BiMnO3 has a band gap of 0.9 eV. The valence and conduction bands of BaTa2V2O11 are separated by about 2.36 eV. Take the band gap of MnCr2O4 to be 2.5 eV. The band gap of PdCoO2 is 0 eV, as it is metallic. The accepted value for the band gap of Li0.062Ni0.938O is about 3.89 eV. Ti4Ir2O is metallic, so its band gap is 0 eV.